The band gap is 10.3 eV in rubidium fluoride, against 6.42 eV in CH₆BF₄N₃. Hg₃TaF₆ is a metal, with no band gap. Tantalum dioxide fluoride (TaO₂F)'s band gap is 4.1 eV. With a band gap of 10.59 eV, barium difluoride is an insulator. For gallium fluoride (GaF₃), Eg = 9.8 eV.